ZrIrSb ($E_g$ = 1.9 eV) is a semiconductor.

What is the band gap of Cs3Sb0.96Bi1.04Cl9? It is approximately 2.83 eV.

Bi3SbO7 has a 2.71 eV band gap.

For CaFe4Sb12, the band gap is zero.

Ba4In8Sb16 exhibits a band gap of about 0.1 eV.

La2CuSbS5 is a semiconductor whose band gap is about 2.06 eV.